Table 7. Band gap of some solids
Material	$E_g$ (eV)
Tb2Al3Si2	0
Mo6S8Tb	0
Tc3Mo	0
Tc3W2	0
technetium (Tc)	0
potassium hexaiodotellurate (K2TeI6)	1.38
SnSe0.8Te0.2	0.6
gallium(II) telluride	1.66
PbBi0.4Sb1.6Te4	0.16
Ce2TeO2	2.1